ZrTe3 is metallic, so its band gap is 0 eV.

ZrGeTe4 is a semiconductor. Its band gap is 0.5 eV.

Zr0.8Ti0.2S3 exhibits a band gap of 1.65 eV.

The band gap in Zr3N4 (I-43d) amounts to 1.6 eV.